| composition | unit cell, measured |
|---|---|
| NaFe(GeO3)2 (C2/c, powder, 150 K) | a = 10.01 Å, b = 8.91 Å, c = 5.51 Å |
| LiErS2 (R-3m) | a = 3.88 Å, c = 18.65 Å |